The energy gap of BaRu4Sb12 is 0 eV, as it is metallic. It takes 2.13 eV to lift an electron across the energy gap of BaV2SeO8. BaTi2O5's energy gap is around 3.4 eV. Ag2BaSnS4 is a semiconductor. Its energy gap is around 1.88 eV. BaSe3 is characterized by an energy gap of approximately 1.6 eV. Take the energy gap of BaCu2S2 to be around 2.3 eV.